Cd0.245Hg0.755Te is a narrow-gap material whose energy gap is 0.14 eV.

Cd3Se3O10 (Eg = 4.39 eV) is a wide-gap material.